CeCrGe3
Band gap: 0 eV

Ge38Sb8I8
Band gap: 1.16 eV

manganese aluminum germanide
Band gap: 0 eV

copper cadmium germanium sulfide (Cu2CdGeS4)
Band gap: 2.05 eV

Cu0.65Ga0.615Ge0.375S2
Band gap: 2.36 eV

Cu2EuGeS4
Band gap: 2.32 eV

PGO
Band gap: 3.2 eV

Li2GeTeO6
Band gap: 4.65 eV

GeHfIr
Band gap: 0 eV

Na8Eu2(Ge2S6)2
Band gap: 2.15 eV